Another example is ZnGeGaN3, with a band gap of around 3.03 eV.

For NiGa2S4, the band gap is approximately 1.5 eV.